Reported measurements

| formula | value [at.% Y], measured |
|---|---|
| Pt (Fm-3m): Maximum solid solubility of Y in fcc Pt (temperature not stated) | 0.7 |